Ce2SiS5
Gap: 2.34 eV

LaBS3
Gap: 3.18 eV